| Material | Band gap (eV) |
|---|---|
| HgCr2Se4 | 0.84 |
| Sb1.97Cr0.03Te3 | 0.17 |
| CrSb2 | 0.16 |
| CuCrSnSe4 | 0.5 |